Measured properties

| composition | value [GPa], measured |
|---|---|
| BaF2 (Fm-3m, 300 K): Pressure at which BaF2 (fluorite at ambient pressure, cotunnite above 3.0 GPa) transforms to the hexagonal Ni2In-type P63/mmc phase, on compression at 300 K | 15.5 |
| NaCl (Fm-3m): Pressure scale a of the Simon equation (Tm/T0)^4.5 = (P - P0)/a + 1 fitted to the measured melting curve of NaCl from ambient pressure to about 20 GPa, with T0 = 1073.6 K at ambient pressure P0; the melting point rises with pressure | 0.6 |
| BaSnO3 (Pm-3m, powder, 295 K): Pressure up to which BaSnO3 was seen to stay cubic at room temperature (the highest pressure reached, with no peak splitting resolved; a lower bound on any transition pressure, not a transition) | 48.9 |
| LaTe (Fm-3m, powder, NaCl type (B1) to CsCl type (B2)): B1 to B2 transition, earlier experiment | 7 |
| CdF2 (Fm-3m, 295 K): Pressure above which the cotunnite-type (Pnma) phase is observed on compressing fluorite-type CdF2 at room temperature | 7 |
| FePt (P4/mmm, powder): Pressure up to which the Pt magnetic moment of ferromagnetic L10 FePt shows no significant change, by Pt L-edge XMCD at room temperature (the highest pressure measured, not a transition) | 20 |
| GaN (P63mc): Bulk modulus of the high-pressure rocksalt phase of GaN (pressure derivative 5.5), against 188 GPa for the wurtzite phase in the same experiment | 248 |
| MoP2 (Cmc21, powder): Bulk modulus K0 = -V dP/dV at zero pressure, from the fall of the unit-cell volume under compression from ambient pressure to 6.8 GPa (positive: the cell shrinks as pressure rises); uncertainty 20 GPa | 238 |
| InTe (Fm-3m, polycrystal): Approximate hydrostatic pressure at which the zero-resistivity superconducting transition temperature of rock-salt InTe has fallen to 1.8 K; Tc decreases linearly with increasing pressure | 1.7 |
| Mn3Si2Te6 (P-31c, trigonal to high-pressure phase (likely monoclinic C2/c)): concomitant metal-insulator, spin-reorientation and structural transition, undoped | 14.5 |
| FePSe3 (R-3, powder): Lower end of the 7.6-8.1 GPa interval of hydrostatic pressure in which R-3 FePSe3 undergoes a first-order transition at room temperature, with a collapse of the c axis, to a phase assigned to R3 | 7.6 |
| Zr (P6/mmm, polycrystal): Shear modulus of polycrystalline hcp (alpha) Zr at zero pressure, lower than the 45.1 GPa of the P6/mmm (omega) phase | 36.13 |
| La3Ni2O7 (Cmcm, bilayer Ruddlesden-Popper (2222)): orthorhombic to tetragonal, continuous | 12 |
| Gd (R-3m, Sm type to dhcp): Sm-type to dhcp | 6.5 |
| BaH2 (Pnma, powder): Bulk modulus of BaH2 after the change from Pnma to the P63/mmc (Ni2In-type) phase, from a third-order Birch-Murnaghan fit to room-temperature compression data up to about 50 GPa | 31.5 |
| VO2 (P42/mnm, powder, 383 K): Hydrostatic pressure above which tetragonal rutile VO2 (P42/mnm) distorts continuously to the orthorhombic CaCl2-type structure (Pnnm), on compression at 383 K (the abstract's value; the text sees line splitting above 13.3 GPa) | 13.7 |
| Sn(PbO2)2 (P42/mbc): Approximate pressure above which Pb2SnO4 can no longer be described as tetragonal P42/mbc and only orthorhombic Pbam fits (a lengthens, b shortens); at ambient pressure both groups fit | 0.5 |
| La4Ni3O8 (I4/mmm, polycrystal): Approximate hydrostatic pressure at which the gap-opening insulator-metal transition of La4Ni3O8 (105 K at ambient pressure, assigned by the authors to a spin-state change) is fully suppressed; the sample does not turn metallic beyond it, but shows variable-range hopping at low temperature | 6 |
| BeTe (F-43m): Pressure of the reversible first-order transition of BeTe from zinc blende (B3) to the NiAs structure (B8), uncertainty 5 GPa | 35 |
| CdS (F-43m, nanostructure): Approximate pressure at which zinc-blende CdS nanoparticles transform to the rock-salt structure on compression (large hysteresis; much higher than in bulk CdS) | 6 |
| FeCO3 (R-3c, calcite-type, 300 K): high-spin to low-spin transition of Fe2+ | 44 |
| NaF (Fm-3m, powder, 295 K): Approximate pressure at which NaF transforms from the rock-salt (B1) to the CsCl-type (B2) structure on compression at room temperature | 28 |
| V5S8 (C2/m): Critical pressure at which the antiferromagnetic order of V5S8 disappears under quasi-hydrostatic compression (not biaxial strain); the Néel temperature, 32 K at ambient pressure, falls gradually up to 9 GPa and then drops rapidly | 10 |
| Fe2O3 (R-3c): Linear incompressibility of the hexagonal a axis of hematite, -a dP/da at zero pressure (positive: a shrinks under pressure), from a second-order Birch-Murnaghan fit up to 25.3 GPa | 751 |